Table 1. Forbidden gap of some solids
Material	E_g (eV)
Hg3AsS4Br	2.43
Hg3AsSe4Br	2.1
cesium hexabromotellurate(IV)	2.2
cesium bromide	7.3